K0.8Fe1.6Se2 is a semiconductor with an energy gap of 0.5 eV.

Consider FeGa2.634Al0.366, which has an energy gap of approximately 0.4 eV.

The energy gap of FeGe2 is 0 eV, as it is metallic.

LaFe4Sb12 is a metallic conductor, and has no energy gap.